For UPt4Ir, the forbidden gap is zero.

Lanthanum platinum borocarbide (LaPt2B2C) has a forbidden gap of 0 eV. It is a metal.

SrPtAs is a metal, with no forbidden gap.

Pt3Th7 has no forbidden gap: it is a metal.

PtZr is a metal, with no forbidden gap.

For SrPt3P, the forbidden gap is zero.